Another example is Cs2InP2S7, with a band gap of 3.24 eV. HgIn2S4's band gap is 2.0 eV.